The energy gap in RuAs2 amounts to around 0.8 eV.

LaRuSi3 is a metal, with no energy gap.

The valence and conduction bands of Ru2Ge3 (high-temperature) are separated by 0.34 eV.

For PuRu2, the energy gap is zero.